Ba1.812H2.618Br has a band gap of 3.1 eV.

For RbPb2Br5, the band gap is around 3.51 eV.

Cs2TeBr4I2's band gap is 1.73 eV.

Eg(CsSnIBr2) = 1.65 eV.

For Cs3Bi2Br4.48Cl4.52, Eg = 2.78 eV.

The band gap is 4.1 eV in CsCdBr3, against 3.78 eV in Rb2ZrCl4Br2.

It takes around 1.29 eV to lift an electron across the band gap of Cs2SnI5.28Br0.72.

Nb3Br8 exhibits a band gap of 0.37 eV.

The band gap in Cs2AgTlBr6 amounts to 0.95 eV.